Table 6. Bandgap of some solids
Material	E_g (eV)
GeHfIr	0
Dy(FeGe)2	0
RbGaGeS4	3.26
AlGe2	0
zinc germanium diarsenide	1.15
Li2In2GeS6	3.45
GeV4S8 (F-43m)	0.3
Ge0.825Sn0.175	0.38
CsBiGeS4	2.28
GeTa3	0